| Compound | Band gap (eV) |
|---|---|
| MgZn3Te4 | 2.4 |
| CsAgTeS3 | 2.4 |
| Cd0.9Be0.1Te | 1.72 |
| Si2Sb2Te5 | 0.62 |